| Crystal | Eg (eV) |
|---|---|
| rubidium germanium chloride | 3.9 |
| Cu₂MnGeS₄ | 2.21 |
| Cd₁₂Ge₁₇B₈O₅₈ | 4.27 |
| Pb₂GeSe₄ | 1.42 |
| Ge₁₀Ir₄Lu₅ | 0 |
| EuCdGeSe₄ | 2.25 |
| HfGe | 0 |
| PGO | 3.2 |
| SrIr₄In₂Ge₄ | 0.25 |
| Y₂AlGe₃ | 0 |